As measured, C4H10O2NCl (P21/c, 123 K) is found to have a unit cell of 9.06 Å³ per atom.